Some typical values of the band gap are 2.67 eV for CuAlSe2, 0.93 eV for Cu2Sn3S7, 0.95 eV for CuInTe2, 1.57 eV for Cu2GeS2.4Se0.6, 1.75 eV for CuBi2O4 and 3.2 eV for Cu2MgSiS4.